Measured properties

## CsCl (Pm-3m): Formation volume of one Schottky pair (Cs vacancy plus Cl vacancy) in CsCl divided by the volume of one formula unit, upper end of the reported range 1.8-2.0; above 1 means the lattice relaxes outward around the vacancies
Measured results
value: 2 times the molar volume

## CsCl (Pm-3m): Formation volume of one Schottky pair (Cs vacancy plus Cl vacancy) in CsCl divided by the volume of one formula unit, lower end of the reported range 1.8-2.0; above 1 means the lattice relaxes outward around the vacancies
Measured results
value: 1.8 times the molar volume